Band gap
- BiSeBr: 1.5 eV
- LaOBiS₂: 1.0 eV